The band gap is 6.05 eV for Na2Ca2(CO3)3, 1.0 eV for CdAs2, 2.57 eV for CsCdDySe3 and 2.81 eV for Rb2Au2Cd2S4.